Reported measurements

composition, source, unit cell
"Tm2Si2O7 (C2/m, 293 K)", experimental, 12.7 Å³ per atom
"FeSe2 (Pnnm, 50 K)", experimental, "a = 4.78 Å, b = 5.78 Å, c = 3.58 Å, 16.5 Å³ per atom"
"LaAl20Cr2 (Fd-3m, 293 K)", experimental, "a = 14.55 Å, 16.7 Å³ per atom"
"Sr2InO3CuSe (P4/nmm, powder)", experimental, a = 4.13 Å
Sm2Zn6Ge3 (P-62m), experimental, "a = 7.61 Å, c = 4.05 Å, 18.5 Å³ per atom"
LaCoIn5 (P4/mmm), experimental, a = 4.64 Å
"Pu2Te4Cl2O11 (P-1, 100 K)", experimental, 18.1 Å³ per atom
LaBRh3 (Pm-3m), experimental, "a = 4.26 Å, 15.4 Å³ per atom"
Hg2ClO (C2/c), experimental, 20.1 Å³ per atom
Ag5IO6 (R-3c), experimental, "a = 5.94 Å, c = 32.15 Å, 13.6 Å³ per atom"
"C4H2CuN2O2 (C2/c, 293 K)", experimental, 10.9 Å³ per atom
"Na3HoCl6 (P21/c, 293 K)", experimental, b = 7.27 Å